Ca2CdAs2 is characterized by a band gap of 1.0 eV. Consider CdGa2S4, which has a band gap of around 3.44 eV. Zn0.97Cd0.03Se exhibits a band gap of approximately 2.66 eV. The band gap in Tl2CdGeSe4 amounts to around 1.71 eV. What is the band gap of Cd2Ta2O7? It is about 3.35 eV. CdAg has a band gap of 0 eV. It is a metal. For Cd2Re2O7, the band gap is zero. Al2CdSe4 is a semiconductor. Its band gap is 2.95 eV. Another example is CaCd2P2, with a band gap of approximately 1.58 eV. With a band gap of 4.59 eV, Ba2Cd(BO2)6 is a wide-gap material.